Some typical values of the energy gap are 0.29 eV for Cu2.95SbSe4, 0.3 eV for Sb₂Te₃, 0 eV for YbFe₄Sb₁₂, 0.09 eV for Sb2Se1.5Te1.5, 2.15 eV for Gd₂FeSbO₇ and 1.5 eV for Sn₂SbS₂I₃.